Some typical values of the band gap are 0 eV for RhSi₃Th, 0 eV for Pt₂Si₂Y, 0 eV for Co₂MnSi, 4.35 eV for Sr₂SiS₄, 0 eV for CeRuSi₃ and 0.15 eV for ReSi1.75.